Li2GeTeO6 possesses a gap of 4.65 eV. ZrTe5 exhibits a gap of 0.07 eV. For CrSiTe3, E_g = 0.4 eV. Another example is AgTlTe2, with a gap of 0.6 eV.